| Crystal | Band gap (eV) |
|---|---|
| Ta2N | 0 |
| CuTaN2 | 1.5 |
| CoTa3S6 | 0 |
| Ta3Au | 0 |
| Tb | 0 |
| RbTb2CuSe4 | 1.62 |